Ytterbium manganite (YbMnO3) possesses a band gap of approximately 1.35 eV. How wide is the band gap in Mn(BiTe2)2? It's about 0.17 eV.